compound, source, work function [eV]
Sr (Fm-3m), experimental, 2.59
"C (Fd-3m, surface, (111) face, diamond, (2x1) reconstructed)", experimental, 5.18
"Rh (Fm-3m, (111) face)", experimental, 5.46
"Ge (Fd-3m, surface, (001) face, diamond)", experimental, 4.7
NbC (Fm-3m), experimental, 4.1
"NiO (Fm-3m, film)", experimental, 4.47
"MoS2 (P63/mmc, monolayer)", experimental, 4.5
"LaB6 (Pm-3m, (111) face, 300 K)", experimental, 2.8
"C (P63/mmc, monolayer, graphene)", experimental, 4.5
"SrTi0.99Nb0.01O3 (Pm-3m, surface, (110) face, cubic perovskite)", experimental, 4.47
Ca2N (R-3m), experimental, 2.6
"LaB5.86 (Pm-3m, (100) face, 300 K)", experimental, 2.6
"Cs3Sb (Fm-3m, film)", experimental, 1.7
"Rh (Fm-3m, (100) face)", experimental, 5.11
Ga (Cmce), experimental, 4.2
"MoTe2 (P21/m, film, 35.1 nm, (001) face, 1T' (monoclinic))", experimental, 4.43
"Ga2O3 (C2/m, doped, (010) face, monoclinic beta)", experimental, 3.26
GeS (Pnma), experimental, 5.32
"Pt (Fm-3m, surface, (111) face, fcc)", experimental, 5.77
"CaFe2As2 (I4/mmm, surface, (001) face, 122-type iron arsenide)", experimental, 2.7
"W18O49 (P2/m, nanostructure, monoclinic)", experimental, 4.8
"ZrS2 (P-3m1, (001) face)", experimental, 5.2
"InP (F-43m, (110) face)", experimental, 4.65
"ZnSnN2 (Pna21, film, (001) face)", experimental, 4.04